BiOI is characterized by a band gap of 1.79 eV. VI3 ($E_g$ = 0.7 eV) is a semiconductor. Cs2SnI5.28Cl0.72 possesses a band gap of about 1.38 eV. For TeI (α), $E_g$ = 1.32 eV. The valence and conduction bands of CsMgI3 are separated by 4.8 eV. For HoVO4, the band gap is about 3.79 eV.